The bandgap in PbGa4S7 amounts to about 3.08 eV.

For InPb, the bandgap is zero.

The bandgap in CsPbBr1.5Cl1.5 amounts to 2.72 eV.

UPb3 has no bandgap: it is a metal.

Take the bandgap of PbFe12O19 to be 2.3 eV.

How wide is the bandgap in RbPb2Br5? It's 3.51 eV.